Band gap
- CuTe₂Br: 1.2 eV
- Cs2SnCl2.68Br3.32: 3.55 eV
- CdBr₂: 4.5 eV
- Cs3Bi2Br6.75Cl2.25: 2.67 eV
- Hg₃Se₂Br₂: 2.22 eV
- Cs₂Sn₂IBr₅: 1.71 eV